Some typical values of the band gap are 0 eV for ScGe2, 0 eV for Sc, 3.12 eV for Ba2SrSc2Cu2S2O5, 1.63 eV for EuScCuS3, 2.4 eV for Sr3Sc2Ag2Se2O5 and 2.05 eV for ScCuS2.